| Material | Eg (eV) |
|---|---|
| Si₃(BiO₃)₄ | 4.35 |
| TaGe0.5Si1.5 | 0 |
| Na₂Ba₆Si₄₆ | 0 |
| Si₂Al₄O₄N₄ | 5.0 |
| SrZnSiSe₄ | 1.93 |
| Ca₆SiGeO₂ | 0.84 |